Nb3S4 is a metal ($E_g$ = 0 eV). NbO2F is known to have a band gap of about 3.2 eV. What is the band gap of NbC? It has none, as it is a metal. CsNdNb2O7 ($E_g$ = 3.64 eV) is a wide-gap material.